Reported measurements

Measurements on H3NaO2 (Pbca) yield a melting point of 338 K.

Measurements on AgI (Im-3m) yield a melting point of 828 K.